BaLa2Ti3O10 possesses a bandgap of about 3.33 eV.

What is the bandgap of Ge2Ir2La? It has none, as it is a metal.

With a bandgap of 9.7 eV, lanthanum(III) fluoride is an insulator.

The bandgap in lanthanum sesquitelluride amounts to 1.4 eV.

Another example is LaCd3P3, with a bandgap of about 0.73 eV.

Lanthanum oxybromide (LaOBr) is an insulator with a bandgap of 5.35 eV.

LaIr5 is a metal, with no bandgap.

LaTl3 is a metallic conductor, and has no bandgap.

LaPt2 has no bandgap: it is a metal.

For lanthanum disilicide, the bandgap is zero.